SrAuSi3 is a metal, with no energy gap.

What is the energy gap of Au5Al2? It has none, as it is a metal.

For AuTh2, the energy gap is zero.

For EuAuIn, the energy gap is zero.

For gold diantimonide, the energy gap is zero.

The conduction band of gold monoselenide (AuSe) lies about 0.6 eV above its valence band.

UAu2In is a metal (E_g = 0 eV).

The accepted value for the energy gap of Cs2Au2Br6 is approximately 1.6 eV.

UPt4Au is metallic, so its energy gap is 0 eV.

Yb3In3Ge2Au is a metallic conductor, and has no energy gap.